Reported measurements

- ErCuSe2 (P-3m1, powder): unit cell (lab-measured) a = 4.047 Å, c = 6.446 Å
- C12H16FeN2O8 (P-1, 293 K): unit cell (lab-measured) 9.07 Å³ per atom
- La2Ni7 (P63/mmc, powder, 295 K): unit cell (lab-measured) a = 5.059 Å, c = 24.667 Å
- YAsO4 (I41/amd): unit cell (lab-measured) a = 7.046 Å, c = 6.289 Å
- La7Ni3 (P63mc): unit cell (lab-measured) a = 10.14 Å, c = 6.475 Å, 28.83 Å³ per atom
- Na5Gd(WO4)4 (I41/a, 300 K): unit cell (lab-measured) a = 11.48 Å, c = 11.378 Å
- Nd0.8Sr1.2NiO4 (I4/mmm): unit cell (lab-measured) a = 3.804 Å, c = 12.259 Å
- C7H10ClN2O2 (P-1, 294 K): unit cell (lab-measured) 10.38 Å³ per atom
- VNbTaMoWRe (Im-3m): unit cell (lab-measured) a = 3.165 Å
- C11H12FIN4O3 (P1, 293 K): unit cell (lab-measured) 10.30 Å³ per atom
- Cd2Re2O7 (Fd-3m): unit cell (lab-measured) a = 10.219 Å, 12.13 Å³ per atom
- Zn0.678Fe0.322S (P63mc): unit cell (lab-measured) a = 3.832 Å, c = 6.294 Å
- Mg1.97Li0.03Ge0.9Sn0.1 (Fm-3m): unit cell (lab-measured) a = 6.426 Å
- Mn3NiN0.87 (Pm-3m, 295 K): unit cell (lab-measured) a = 3.888 Å
- Ca0.94PdMg2.06 (Pnma): unit cell (lab-measured) a = 7.922 Å, b = 8.034 Å, c = 5.72 Å
- AlP (F-43m): unit cell (lab-measured) a = 5.463 Å
- YB2Ir3 (C2/m): unit cell (lab-measured) 13.18 Å³ per atom
- NbF5 (C2/m, powder, 293 K): unit cell (lab-measured) a = 9.627 Å, b = 14.456 Å, c = 5.128 Å
- ThAgPO (P4/nmm): unit cell (lab-measured) a = 3.966 Å, c = 8.786 Å
- V3Te4 (C2/m): unit cell (lab-measured) a = 14.099 Å, b = 3.715 Å, c = 6.687 Å
- CaCu2O3 (Pmmn, powder, orthorhombic buckled two-leg ladder, Pmmn setting, 10 K): unit cell (lab-measured) a = 9.949 Å
- K3Mo4P4O22 (P21/c): unit cell (lab-measured) 13.89 Å³ per atom
- H2PbC4O4 (P21/c, 293 K): unit cell (lab-measured) 12.17 Å³ per atom
- SrNa2SiS4 (R3c, 296 K): unit cell (lab-measured) c = 6.876 Å